Reported measurements

When SrFe12O19 (P63/mmc, roughly, by differential scanning calorimetry, on a polycrystal) is measured, the Curie temperature is 738 K.

Researchers measured Y2MnCoO6 (P21/c, roughly, by magnetic measurements, on a polycrystal) and found that its Curie temperature is 75 K.

Researchers measured Fe2BO4 (P21/c) and found that its Curie temperature is 155 K.

When Eu2H6Mg (P-3m1) is measured, the Curie temperature is 31.6 K.

Researchers measured ErInPt (P-62m, where another study found 13 K) and found that its Curie temperature is 8.5 K.

Researchers measured DyZrSb (I4/mmm, by neutron diffraction) and found that its Curie temperature is 45 K.

When Mn2Mo3O8 (P63mc, of the Mn moments, on a single crystal, for Mn) is measured, the Curie temperature is 41 K.

When Gd2Mo2O7 (Fd-3m, roughly, of the Mo moments, by Mössbauer spectroscopy and magnetic susceptibility, on a polycrystal, for Mo) is measured, the Curie temperature is 75 K.

When Y4FeGa12 (Im-3m, on flux-grown crystals) is measured, the Curie temperature is 36 K.

When Co (Fm-3m, from the spontaneous magnetisation, on a polycrystal) is measured, the Curie temperature is 1394 K.

When LaCrSb3 (Pbcm, by neutron scattering) is measured, the Curie temperature is 126 K.

Researchers measured Pr2Fe17 (R-3m, from the magnetisation's temperature dependence) and found that its Curie temperature is 286 K.

Researchers measured PrPt (Cmcm, from the a.c. susceptibility, on a polycrystal) and found that its Curie temperature is 15 K.

When CeAlPt (Pnma) is measured, the Curie temperature is 5.9 K.

When DyInPt (P-62m, from the specific heat's onset, on a single crystal) is measured, the Curie temperature is 26.5 K.